| Crystal | Eg (eV) |
|---|---|
| C28H20F4N6 | 0.81 |
| HfNi2Sn | 0 |
| HfSi2 | 0 |
| HfV2Ga4 | 0 |
| HfS1.2Se0.8 | 1.66 |
| Pd2HfAl | 0 |